The gap of gold (Au) is 0 eV, as it is metallic. AlAu4 is a metallic conductor, and has no gap.